Table 7. Band gap of some solids
Material	$E_g$ (eV)
zinc difluoride	7.0
Cu1.85Zn0.66Cd0.44SnS4.1	1.41